Experimental results

When Fe2O3 (Ia-3, powder, for Fe, 10 K) is measured, the ordered moment is 4.02 μB. Researchers measured CrAgSe2 (R3m, at 1.5 K, by neutron diffraction, on a powder, for Cr) and found that its ordered moment is 2.53 μB. Researchers measured Rb2MnF5 (P4/mmm, powder, for Mn) and found that its ordered moment is 3.3 μB. Researchers measured Sr3CaRu2O9 (P21/c, powder, for Ru, 1.5 K) and found that its ordered moment is 1.77 μB.